Energy gap
- BaBiTe3: 0.26 eV
- Ag2BaSnSe4: 1.42 eV